The valence and conduction bands of C8H22N2OBi2I8 are separated by about 1.91 eV. TmCrO3's band gap is about 3.29 eV.